Li2CdSnSe4 is a semiconductor with a bandgap of 2.2 eV. The accepted value for the bandgap of SnTe is approximately 0.18 eV. Cu3NaSn2O6 is a semiconductor with a bandgap of about 2.2 eV. For NaSnP, $E_g$ = 0.95 eV. CsInSn2Se6 is known to have a bandgap of around 1.78 eV. How wide is the bandgap in RbSn2Br5? It's around 3.08 eV.